Table 6. Forbidden gap of some solids
Material	$E_g$ (eV)
Sr3Ti2O7	3.2
Ni0.3333TiS2	0
Gd2Ti2S2O5	1.88
CeTi2O6	2.7
Bi6Fe2Ti3O18	2.5
La4Ti3O12	3.9